Going from PbO (tetragonal) to Lu0.5Pr0.5VO4, the bandgap rises from 1.9 eV to 3.21 eV. For LaOBiS2, the bandgap is 1.0 eV. For V3O5, $E_g$ = 0.62 eV. Pr0.5Sr0.5MnO3 is a narrow-gap material with a bandgap of 0.3 eV. NaTaO3 is known to have a bandgap of about 4.0 eV.